Table 6. Bandgap of some solids
Material	$E_g$ (eV)
CuCr₂Se₄	0
Sb0.4Bi0.6SeI	1.34
Cd0.37Zn0.63Se	2.23
PdSbSe	0
CuSeO₃	3.9
Fe₂SiSe₄	0.66
Pd₃Bi₂Se₂	0
HfS1.2Se0.8	1.66
Li₃Ge₃Se₆	2.08
PbSeO₄	4.3